Band gap
- lithium iodide (LiI): 6.1 eV
- zinc iodate (Zn(IO3)2): 3.9 eV
- antimony selenoiodide: 1.7 eV
- rubidium iodate (RbIO3): 4.0 eV
- Li6PS5I: 3.91 eV
- Ba0.999Eu0.001ClI: 6.26 eV